{"formula": "PbZr0.3Ti0.7O3 (P4mm, 298 K)", "source": "measured", "static permittivity": 221}
{"formula": "TiO2 (I41/amd, in the basal plane)", "source": "measured", "static permittivity": 45.1}
{"formula": "CdTe (F-43m)", "source": "measured", "static permittivity": 10.6}
{"formula": "GdClO (P4/nmm, nanostructure, along c)", "source": "measured", "static permittivity": 15.3}
{"formula": "CdF2 (Fm-3m, cubic fluorite)", "source": "measured", "static permittivity": 8}
{"formula": "Sc0.17Al0.83N (P63mc, wurtzite, along c, 300 K)", "source": "measured", "static permittivity": 17}
{"formula": "Ba3LaNb3O12 (R-3)", "source": "measured", "static permittivity": 44}
{"formula": "LiTaO3 (R3c, along c, 296 K)", "source": "measured", "static permittivity": 41.4}